NbRh has no energy gap: it is a metal.

RhSeCl is a semiconductor. Its energy gap is 1.4 eV.